MgTi₂(PO₅)₂
Band gap: 3.37 eV

ZrTiO₄
Band gap: 3.65 eV

Sr0.98Ba0.02SnO3
Band gap: 3.97 eV

Pb₂BO₃Br
Band gap: 3.33 eV

Sr₂WO₅
Band gap: 4.0 eV

LaNbO₄
Band gap: 4.35 eV

Cr₂O₃
Band gap: 3.4 eV

Cd₂Os₂O₇
Band gap: 0.08 eV

MnO
Band gap: 3.6 eV

Sr₂ScO₃CuSe
Band gap: 2.95 eV